V3Au has no band gap: it is a metal. The band gap of vanadium-gallium (V3Ga) is 0 eV, as it is metallic. V11Ge8 has a band gap of 0 eV. It is a metal. What is the band gap of VRu? It has none, as it is a metal. The accepted value for the band gap of dysprosium orthovanadate is 3.72 eV. Take the band gap of Pb2V2Se2O11 to be 2.39 eV.